| Material | Energy gap (eV) |
|---|---|
| RbHgSbSe3 | 1.75 |
| C4H19Cs19Hg7N4Se19 | 2.1 |
| Hg4Na | 0 |
| Hg2TeBr3 | 2.03 |
| HgMg2 | 0 |
| Cs2HgGe3S8 | 3.27 |